Ba₂Ca(BO₂)₆ is an insulator whose band gap is approximately 6.97 eV. The accepted value for the band gap of ScCuCa0.03O2 is 3.9 eV. Ca₂BN₂Cl ($E_g$ = 3.99 eV) is a wide-gap material. The conduction band of Ca₂Nb₂O₇ lies 4.3 eV above its valence band.